By experiment, one obtains for ZnF2 (P42/mnm) a unit cell of a = 4.705 Å, c = 3.134 Å, 11.56 Å³ per atom.
Measurements on ZnMoO4 (P2/c, powder) yield a unit cell of a = 4.699 Å, b = 5.749 Å, c = 4.904 Å.
Measurements on Al7FeCu2 (P4/mnc) yield a unit cell of a = 6.336 Å, c = 14.87 Å, 14.92 Å³ per atom.
Measurements on Ba0.95Ce0.05TiO3 (Pm-3m, doped, cubic perovskite, 296 K) yield a unit cell of a = 3.999 Å.
Measurements on C28H24N3O (P-1, 100 K) yield a unit cell of 9.73 Å³ per atom.
Measurements on CuGa0.824In0.176Se2 (I-42d, 293 K) yield a unit cell of a = 5.65 Å, c = 11.149 Å.
By experiment, one obtains for SbBrF8 (Pcca) a unit cell of a = 10.12 Å, b = 5.81 Å, c = 10.95 Å, 16.10 Å³ per atom.
By experiment, one obtains for TlInS2 (R-3m) a unit cell of a = 3.819 Å, c = 22.227 Å, 23.39 Å³ per atom.